zinc ferrite
Energy gap: 1.9 eV

ZnP2 (P41212)
Energy gap: 2.21 eV

Zn5In2S8
Energy gap: 2.84 eV

Zn0.5Mg0.5Ga2O4
Energy gap: 4.75 eV

zinc carbodiimide (ZnCN2)
Energy gap: 4.32 eV

CsZnErSe3
Energy gap: 2.63 eV